Li0.02Mg0.99Zr0.99N2 has a band gap of approximately 2.0 eV. Cd₃Mg is a metallic conductor, and has no band gap. BaFMgBi is a semiconductor whose band gap is 0.9 eV. MgAl is metallic, so its band gap is 0 eV. For magnesium silicon nitride (MgSiN₂), the band gap is 5.6 eV. For Mg2Ge0.8Si0.2, the band gap is about 0.71 eV.